Experimental results

formula, source, unit cell
"Cs2CdGe3S8 (P212121, 293 K)", measured, "a = 7.419 Å, b = 12.51 Å, c = 17.084 Å, 28.32 Å³ per atom"
"CH (P21/c, 296 K)", measured, 8.51 Å³ per atom